PbS
Band gap: 0.41 eV

PbTa2V2O11
Band gap: 2.24 eV